Band gap
- CdAlInS4: 3.2 eV
- Cd0.9766Zn0.0234Te: 1.51 eV
- Cd2NF: 2.48 eV
- Cd4GeSe6: 1.77 eV
- CsCdTmTe3: 2.01 eV
- Ca2CdAs2: 1.0 eV